Reported measurements

According to lab measurements, YP5O14 (Pnma, 296 K) has a unit cell of a = 8.713 Å, b = 12.722 Å, c = 8.938 Å, 12.38 Å³ per atom.